Experimental results

| formula | value [A], measured |
|---|---|
| In3GaTe4 (I4/mcm): change of lattice constant c per unit Ga fraction x in In1-xGaxTe (linear fit, x = 0 to 0.4) | -0.656 |
| CoSb3 (Im-3, 293 K): Cubic lattice constant compressed by a pressure of 4.5 GPa at 293 K, down from 9.0206 A at 0.1 GPa in the same run | 8.8871 |
| Cr3Pt (Pm-3n, polycrystal): Cubic lattice constant of A15 Cr3Pt at the Pt-rich end of its composition range, where the Cr excess is least. More Cr in place of Pt shrinks the cell from this value to 4.684 A at the Cr-rich end. The phase spans at most 76.5 to 83.0 at.% Cr; the exact compositions for the two values are not stated | 4.708 |
| LaNiO3 (R-3c, powder, 300 K): Average (Ni,Co)-O bond length at room temperature with 30% of the Ni replaced by Co, up from 1.9319 A in undoped LaNiO3 | 1.9383 |
| BeO (P63mc): Lattice constant a under 4.0 GPa of hydrostatic pressure (down from 2.6983 Å at ambient pressure) | 2.6825 |
| NiO (R-3m, powder): Cubic rock-salt cell edge of NiO with a nominal 1.6% of Ni replaced by Li, down from 4.17 A undoped | 4.169 |
| SiO2 (P42/mnm, 297 K): Mean octahedral cation-O distance, averaged over Si and Al sites, in stishovite with about 1.9% of Si replaced by Al; it is 1.774 A in undoped stishovite, so Al lengthens it slightly | 1.777 |
| CaMoO4 (I41/a): Lattice constant a of scheelite CaMoO4 under a hydrostatic pressure of 5.71 GPa, down from 5.222 A at ambient pressure | 5.1286 |
| NbBO4 (I41/amd): Length of the four longer metal-oxygen bonds of the (Nb,Ta)O8 dodecahedron, averaged over Nb and Ta, in zircon-type NbBO4 with about 48% of the Nb replaced by Ta (earlier work quoted for comparison: 2.095 A in NbBO4, 2.099 A in TaBO4) | 2.098 |
| SnO2 (P42/mnm, powder, 295 K): Lattice constant c of CaCl2-type (Pnnm) SnO2 at 13.6 GPa and room temperature, just above the transition from rutile (the rutile starting material had c = 3.189 A at ambient pressure) | 3.1443 |
| CoSi (P213): Nearest-neighbour Co-Ge bond length at room temperature with 10% of the Si in CoSi replaced by Ge; absolute length, +/-0.01 A, longer than the 2.33 A Co-Si bond of pure CoSi | 2.39 |
| BaTiO3 (R3m, film): Out-of-plane pseudocubic lattice spacing of the BaTiO3 layers in a (001) BaTiO3/BaZrO3 superlattice of period 11 nm (nominally 60% BaZrO3 by thickness) at room temperature; shorter than bulk BaTiO3's a = 3.992 A because the layers are stretched in plane | 3.86 |
| Na2S (Fm-3m, powder): Lattice constant c of the high-pressure Ni2In-type phase of Na2S (P63/mmc, Z = 2), measured at 16.6 GPa and room temperature | 5.856 |
| BaO2 (I4/mmm, powder, 290 K): Average O-O bond length of the dioxygen anions at 290 K, with 41.2% of Ba replaced by K (the bond shortens as K is added) | 1.439 |
| RuSe2 (Pa-3, powder, 300 K): Average nearest-neighbour (Ru,Ir)-Se distance with 16% of the Ru in RuSe2 replaced by Ir (nominal 20%), down from 2.4742 A in undoped RuSe2 | 2.472 |
| BeO (P63mc, powder, 2373 K): Lattice constant c of tetragonal P42/mnm (beta) BeO, four formula units per cell, at 2100 °C, after the transition from wurtzite | 2.74 |